{"formula": "ZrNi2 (Fd-3m, 870 K): Phase stability: the smallest fraction x of Zr replaced by Y at which the cubic Laves phase YxZr1-xNi2 occurs at 870 K (lower end of its homogeneity range, x = 0.12 to 0.20)", "source": "measured", "value [Y atoms per formula unit]": 0.12}